Na2MgPb is a metal (Eg = 0 eV).

Sr2MgWO6 is characterized by a band gap of approximately 3.6 eV.